Experimental results

| composition | mean speed of sound [km/s], measured |
|---|---|
| ZnSnSb2 (I-42d, polycrystal, 295 K) | 2.558 |
| TiSi2 (Fddd) | 5.894 |
| YS (Fm-3m) | 3.546 |
| SrGd2Al2O7 (I4/mmm, polycrystal, 95.5% dense) | 4.596 |
| La2AlNi9 (P6/mmm, 3 K) | 3.04 |
| CaB2Si2O8 (Pnma) | 5.307 |
| Cu2CoSnS4 (I-42m, polycrystal, 97% dense) | 2.562 |
| IrSb3 (Im-3) | 3.015 |
| CdSe (P63mc, polycrystal, 295 K) | 1.831 |
| Ni4Sb8.2Sn3.8 (Im-3, 99% dense, 295 K) | 2.55 |
| Ca3Fe2Si3O12 (Ia-3d) | 5.386 |